Some typical values of the band gap are 0.77 eV for AuIn5Te8, 2.78 eV for K2Au2SnS4, 0.52 eV for CuAuSe4, 0.6 eV for gold monoselenide (AuSe), 0 eV for Cu3Au, 0 eV for LaAl3Au, 2.6 eV for NaAu(IO3)4, 1.96 eV for Ga0.995B0.005Se, 6.2 eV for BBO (BaB2O4) and 3.73 eV for AlSnBO4.